BeO is known to have a bandgap of 10.6 eV.

Ba2GdSbO6 is a wide-gap material with a bandgap of 4.46 eV.

The conduction band of Ba0.999Eu0.001ClI lies about 6.26 eV above its valence band.

The bandgap in LiBaF3 amounts to 9.8 eV.